| Compound | $E_g$ (eV) |
|---|---|
| PuP | 0 |
| RbAgSe4 | 1.58 |
| Rb2Sn4S9 | 2.56 |
| Rb2CdP2Se6 | 2.58 |
| RbGaGeS4 | 3.26 |
| Rb2ZrCl4Br2 | 3.78 |